Measured properties

| compound | unit cell, experimental |
|---|---|
| Mg3B7ClO13 (Pca21) | a = 8.55 Å, b = 8.55 Å, c = 12.091 Å, 9.21 Å³ per atom |
| SiC (R3m) | a = 3.079 Å, c = 128.437 Å, 10.34 Å³ per atom |
| FeV4S8 (C2/m, 293 K) | b = 6.643 Å |
| NiBiAsO5 (P-1) | 12.98 Å³ per atom |